Laboratory data

- Ba2Cd(BO3)2 (C2/m): unit cell (experimental) a = 9.63 Å
- Nb7.28Co5.72 (R-3m): unit cell (experimental) a = 4.982 Å, c = 26.5 Å
- HfH10C4Se2Cl4 (P21, 120 K): unit cell (experimental) 14.99 Å³ per atom
- Be3Fe4Si3SeO12 (P-43n): unit cell (experimental) a = 8.284 Å, 12.36 Å³ per atom
- C6H11F6N2P (P21/c, 295 K): unit cell (experimental) a = 8.757 Å, b = 9.343 Å, c = 13.701 Å
- U0.91Th0.09O2 (Fm-3m, fluorite): unit cell (experimental) a = 5.48 Å
- C8H20NFeCl4 (P63mc, hexagonal room-temperature phase, 300 K): unit cell (experimental) a = 8.198 Å, c = 13.183 Å
- VP2 (C2/m): unit cell (experimental) a = 8.463 Å, b = 3.105 Å, c = 7.169 Å